Reported measurements

According to lab measurements, BiPt (P63/mmc, McMillan) has an electron–phonon coupling constant of 0.5264.

In the laboratory, SrRh2 (Fd-3m, polycrystal, McMillan) shows an electron–phonon coupling constant of 0.7.

According to lab measurements, CaIrSi3 (I4mm, noncentrosymmetric tetragonal, CeIrSi3 structure type, McMillan) has an electron–phonon coupling constant of 0.56.

According to lab measurements, Zr2Co (I4/mcm, polycrystal, McMillan) has an electron–phonon coupling constant of 0.7.

In the laboratory, Re (P63/mmc, McMillan) shows an electron–phonon coupling constant of 0.46.

In the laboratory, TaS2 (P63/mmc, McMillan) shows an electron–phonon coupling constant of 0.486.

In the laboratory, Pb (Fm-3m, McMillan) shows an electron–phonon coupling constant of 1.12.

According to lab measurements, LaPtGe (I41md, tetragonal LaPtSi-type, ordered ternary variant of alpha-ThSi2, McMillan) has an electron–phonon coupling constant of 0.67.